Values from experiment

| formula | unit cell, measured |
|---|---|
| CsAlO2 (Fd-3m) | a = 8.098 Å, 16.60 Å³ per atom |